Reported measurements

| compound | value [1e-8 Ohm m], lab-measured |
|---|---|
| Na (Im-3m, 303 K): Electrical resistivity of bcc sodium at 303 K under a pressure of 0.245 GPa; pressure lowers it from about 5e-8 Ohm m at zero pressure | 4.202 |